| Material | Eg (eV) |
|---|---|
| PbGa₂GeS₆ | 2.37 |
| BaCu₃GaS₄ | 2.2 |